| Compound | $E_g$ (eV) |
|---|---|
| Zr₂Co | 0 |
| Zr₇₅Rh₂₅ | 0 |
| Zr₃Al | 0 |
| ZrI₂ | 0.1 |
| ZrSe₃ | 1.1 |
| BaHf0.176Zr0.824S3 | 1.88 |